Mn3As2H26S8N10 is known to have a bandgap of 2.46 eV. GaAs0.5Sb0.5 exhibits a bandgap of approximately 0.81 eV. BaZn2As2 exhibits a bandgap of 0.23 eV. What is the bandgap of KSnAsS5? It is 2.11 eV. The conduction band of barium manganese arsenide lies approximately 0.86 eV above its valence band. SrNi5As3 has a bandgap of 0 eV. It is a metal. With a bandgap of 2.1 eV, Hg3AsSe4Br is a semiconductor. V3As is a metal ($E_g$ = 0 eV). Zinc arsenide is known to have a bandgap of approximately 0.93 eV. For ruthenium diarsenide (RuAs2), the bandgap is 0.8 eV.